The bandgap of Bi5O7I is 2.59 eV. BiI0.3Br0.7 exhibits a bandgap of about 0.2 eV. For arsenous iodide (AsI3), $E_g$ = 2.08 eV. It takes 2.4 eV to lift an electron across the bandgap of tin diiodide (SnI2).